Researchers measured Fe (Im-3m, extrapolated to 0 K, from the liquid's surface tension) and found that its mean surface energy is 2.475 J/m².
Researchers measured Na (Im-3m, estimated from the liquid's surface energy at the melting point) and found that its mean surface energy is 0.234 J/m².